The conduction band of Ba2As2S5 lies about 2.02 eV above its valence band.

The accepted value for the band gap of diarsenic trisulfide (As2S3) is 2.5 eV.

The valence and conduction bands of cadmium germanium arsenide are separated by 0.53 eV.

KSnAsS5's band gap is 2.11 eV.

Tl2Sn(AsSe3)2 possesses a band gap of approximately 1.08 eV.

What is the band gap of KHgAs? It is 0.14 eV.